Values from experiment

compound	value (lab-measured) [kX]
Ta5Si3 (I4/mcm): Lattice constant a of Ta5Si3 in its low-temperature tetragonal Cr5B3-type form (I4/mcm), in kX units (1 kX = 1.002 A)	6.503